Band gap
- Ba₄SiSb₂Se₁₁: 1.43 eV
- Sb₂Se₃: 1.2 eV
- LaAgSb₂: 0 eV
- MnSb₂Se₄: 0.31 eV